{"formula": "HoVO4 (I41/amd, powder, tetragonal zircon type, 300 K)", "source": "measured", "unit cell": "a = 7.12 Å, c = 6.29 Å"}
{"formula": "Cu3Sn (Cmcm, 293 K)", "source": "measured", "unit cell": "a = 5.52 Å, b = 47.78 Å, c = 4.33 Å, 14.3 Å³ per atom"}
{"formula": "Bi2S3 (Pnma)", "source": "measured", "unit cell": "a = 11.35 Å, b = 3.99 Å, c = 11.19 Å, 25.4 Å³ per atom"}
{"formula": "H2C2NO (Pbca, 130 K)", "source": "measured", "unit cell": "a = 6.27 Å, b = 10.83 Å, c = 7.22 Å, 10.2 Å³ per atom"}
{"formula": "MgWO4 (P2/c, 293 K)", "source": "measured", "unit cell": "a = 4.69 Å"}
{"formula": "PrFe4P12 (Im-3)", "source": "measured", "unit cell": "a = 7.81 Å, 14.0 Å³ per atom"}
{"formula": "CoTe6O13 (R-3, 298 K)", "source": "measured", "unit cell": "a = 10.16 Å, c = 18.98 Å, 14.2 Å³ per atom"}
{"formula": "Ga3Pt2 (P-3m1)", "source": "measured", "unit cell": "a = 4.22 Å, c = 5.17 Å, 15.9 Å³ per atom"}
{"formula": "SrTi0.9Zr0.1O3 (Pm-3m)", "source": "measured", "unit cell": "a = 3.93 Å"}
{"formula": "WSe2 (P63/mmc)", "source": "measured", "unit cell": "a = 3.29 Å, c = 12.97 Å, 20.3 Å³ per atom"}
{"formula": "Ta4.811Ni4.189P4 (I4/m)", "source": "measured", "unit cell": "a = 9.85 Å, c = 3.52 Å"}
{"formula": "Bi0.5Na0.5Ti0.4Zr0.6O3 (Pnma, 295 K)", "source": "measured", "unit cell": "a = 5.67 Å, b = 8.02 Å, c = 5.62 Å"}